Ag2Te has a 0.06 eV bandgap. The valence and conduction bands of Cu0.68Ag0.3InTe2 are separated by about 0.9 eV. The bandgap of RbAgSe4 (1.58 eV) is narrower than that of Ag7PbP3S12 (2.09 eV).